| Crystal | Band gap (eV) |
|---|---|
| Ba3Ir4Ge16 | 0 |
| BaHfN2 | 2.17 |
| BaO | 4.0 |
| BaCu3InS4 | 2.02 |
| BaIrO3 | 0.15 |
| BaMgF4 | 9.5 |
| BaGe3 | 0 |
| BaPrCuS3 | 2.1 |
| BaCdGeSe4 | 1.77 |
| Ba8Sn4S15 | 2.31 |